Table 3. Band-gap energy of some solids
Material	$E_g$ (eV)
BiCuSO	1.07
LuBi	0
AgBiI₄	1.72
Bi₂TeO₅	3.21
Na₃BiO₄	2.61
KBiO₃	2.04